The accepted value for the band gap of ytterbium ferrite is about 2.1 eV. YbAlB₄ has no band gap: it is a metal. LaYbS₃ ($E_g$ = 1.6 eV) is a semiconductor. Consider ytterbium orthovanadate (YbVO₄), which has a band gap of approximately 3.79 eV.